Eg(BaBi4Ti4O15) = 3.3 eV.

Sm2Ti2S2O5 and Ti0.99Sn0.01O2 have band gaps of 2.0 and 3.32 eV, respectively.

MgTi2O5 is a wide-gap material with a band gap of approximately 3.6 eV.